Task: give the experimental result for SnGa6Te10 (P3121, polycrystal, 97% dense, 298 K).
Answer: mean speed of sound 1.814 km/s

Task: give the experimental result for KCdSb (P4/nmm, polycrystal).
Answer: mean speed of sound 1.736 km/s

Q: What mean speed of sound has been measured for Pb0.4Sn0.6Se0.4Te0.6 (Fm-3m)?
A: 1.965 km/s.

Task: give the experimental result for Ni2SiO4 (Fd-3m).
Answer: mean speed of sound 4.997 km/s

Task: give the experimental result for AgInSe2 (I-42d, polycrystal).
Answer: mean speed of sound 1.707 km/s

Task: give the experimental result for FeSiO3 (Pbca).
Answer: mean speed of sound 4.026 km/s

Task: give the experimental result for Cu0.8Ag0.2InTe2 (I-42d, 295 K).
Answer: mean speed of sound 1.995 km/s

Q: What mean speed of sound has been measured for InGeTe3 (R-3, polycrystal)?
A: 1.615 km/s.

Q: What mean speed of sound has been measured for Al (Fm-3m)?
A: 3.42 km/s.

Q: What mean speed of sound has been measured for Cu2CoSnSe4 (I-42m, polycrystal, 97% dense)?
A: 2.226 km/s.

Task: give the experimental result for ErSb (Fm-3m, ceramic, rocksalt, 300 K).
Answer: mean speed of sound 2.4 km/s

Q: What mean speed of sound has been measured for LaAl0.25Ni4.75 (P6/mmm, 3 K)?
A: 3.06 km/s.